| compound | unit cell, experimental |
|---|---|
| Cd3P2 (P42/nmc) | a = 8.754 Å, c = 12.267 Å |
| YbS (Fm-3m) | a = 5.694 Å |
| Nb3GeS6 (P63/mcm) | a = 5.767 Å, c = 13.518 Å, 19.47 Å³ per atom |
| Na5Co2S4Br (I4mm, 293 K) | a = 9.146 Å, c = 6.256 Å |
| C8H16Ag2N8Pt (P-1, 90 K) | 10.75 Å³ per atom |
| Cs2Li2SiO4 (P-1, powder) | b = 5.774 Å, c = 5.581 Å |
| CsFeP2H3CO10 (P21/c, 295 K) | 12.91 Å³ per atom |
| MnAs2F12 (I-42d, 293 K) | a = 7.508 Å, c = 15.444 Å |
| Sb2WO6 (P-1, 295 K) | 14.04 Å³ per atom |
| Ca10(PO4)6(OH)2 (P63/m, powder, hexagonal apatite) | a = 9.42 Å, c = 6.88 Å |
| Rb7Bi3Cl16 (R-3c, trigonal, ordered, zero-dimensional, hexagonal setting) | a = 13.102 Å, c = 102.908 Å |
| C8H24Cl2CuN4O8 (P-1, 297 K) | 9.29 Å³ per atom |